LaBiSSeO's bandgap is 0.5 eV. Another example is CsYSiS4, with a bandgap of 3.8 eV. The bandgap in RbTaGeS5 amounts to about 1.92 eV. Consider Tl3Bi3(PS4)4, which has a bandgap of 1.88 eV. The valence and conduction bands of Zn0.05Cd0.95S are separated by about 2.48 eV. SrY2S4 is characterized by a bandgap of 3.1 eV. Consider LaS0.108Se0.892F, which has a bandgap of 2.23 eV. The bandgap of Ba3S(GeOS3) is around 3.63 eV. Going from copper germanium sulphide to Cs2Hg6S7, the bandgap rises from 1.59 eV to 1.63 eV.